Values from experiment

| formula | unit cell, experimental |
|---|---|
| CaCO3 (Pnma) | a = 5.74 Å, b = 4.96 Å, c = 7.97 Å, 11.4 Å³ per atom |
| Ce6Ni6P17 (I-43m, powder, 295 K) | a = 10.11 Å |
| LaMnO3 (Pnma, powder, 295 K) | c = 5.54 Å |
| BaNaGaSe3 (Pnma, 296 K) | a = 20.46 Å, b = 9.18 Å, c = 7.18 Å, 28.1 Å³ per atom |